Cs4PbCl6
Band gap: 4.37 eV

DyOCl
Band gap: 5.72 eV

SrCl2
Band gap: 7.5 eV

KZn2BO3Cl2
Band gap: 6.39 eV